Nb3B2 is a metallic conductor, and has no band gap. Strontium hexaboride is a semiconductor whose band gap is 1.0 eV. What is the band gap of PuB2C? It has none, as it is a metal. The conduction band of boron thiophosphate (BPS4) lies 3.3 eV above its valence band.